Measured properties

By experiment, one obtains for AuSn4 (Aea2, 298 K) a unit cell of a = 6.512 Å, b = 6.516 Å.
Measurements on Nb2Mn3Ga (P63/mmc) yield a unit cell of c = 8.076 Å.
By experiment, one obtains for CuC4O6N4H4 (Pmna, 100 K) a unit cell of a = 6.701 Å, b = 5.119 Å, c = 11.635 Å, 10.50 Å³ per atom.
By experiment, one obtains for MnSiN2 (Pna21) a unit cell of a = 5.271 Å, b = 6.521 Å, c = 5.071 Å, 10.89 Å³ per atom.